Experimental results

| composition | unit cell, experimental |
|---|---|
| CuC5O6N3H5 (C2/c, 293 K) | 10.86 Å³ per atom |
| Na10Ga6Sn3 (P42/mnm) | a = 14.576 Å, c = 8.976 Å, 25.09 Å³ per atom |
| C18H13N3O3 (P21/c, 293 K) | a = 5.177 Å, b = 9.57 Å, c = 30.622 Å |
| Li2PbF6 (P-31m, powder, 293 K) | a = 5.011 Å |
| InSb (Immm) | b = 5.42 Å |
| TlCo2Se2 (I4/mmm) | a = 3.831 Å, c = 13.44 Å, 19.73 Å³ per atom |
| ScNiSi (Pnma, powder) | b = 3.989 Å |
| C2H2N4O12 (P21/c, 173 K) | a = 7.549 Å, b = 7.3 Å, c = 8.376 Å |
| C4H5O4N5 (Pc, 170 K) | 9.87 Å³ per atom |
| Cs2HgBr4 (Pnma) | a = 10.237 Å, b = 7.918 Å, c = 13.882 Å, 40.19 Å³ per atom |
| C11H15AuCl2N2O2 (P1, 296 K) | 10.55 Å³ per atom |
| ZrBr (R-3m, powder) | a = 3.506 Å, c = 28.068 Å |